Laboratory data

compound	elastic constant C11 (lab-measured) [GPa]
Y (P63/mmc)	78
NbN (Fm-3m, film)	556
BiB3O6 (C2, alpha, monoclinic, 293 K)	159.7
TlInSe2 (I4/mcm)	42.11
W (Im-3m, 300 K)	522.4
Ar (Fm-3m, 0 K)	4.39
Fe3.936Ni3.064 (Fm-3m)	196
InN (P63mc, film)	225